CaPd2Ge2 is a metallic conductor, and has no band gap.

The valence and conduction bands of Ca5As2(NH)2 are separated by 2.01 eV.